C18H10Cl2O2S2 has a 2.08 eV bandgap. For C6H6, $E_g$ = 8.0 eV. For Y2I2C2, the bandgap is zero. The bandgap of MoC0.5 is 0 eV, as it is metallic. C8H22N2O20 is characterized by a bandgap of 4.01 eV. PuB2C is metallic, so its bandgap is 0 eV. The bandgap of ThC2 is 0 eV, as it is metallic. The bandgap is 2.55 eV in K2PdC2, against 2.5 eV in Al4SiC4. C24H26N2O2S2 is a semiconductor. Its bandgap is around 2.74 eV.